The conduction band of calcium thioaluminate (CaAl2S4) lies 4.63 eV above its valence band.

The valence and conduction bands of BaHgSnS4 are separated by approximately 2.77 eV.

E_g(ZnIn2S4 (hexagonal)) = 2.29 eV.

Ga4Pb4GeS12 is a semiconductor whose energy gap is approximately 2.35 eV.